| Crystal | Forbidden gap (eV) |
|---|---|
| YRh4B4 | 0 |
| Rh4Sc5Si10 | 0 |
| Rh2O3 (I) | 1.4 |
| LaRhSi2 | 0 |
| CeRh2As2 | 0 |
| Ta3Rh | 0 |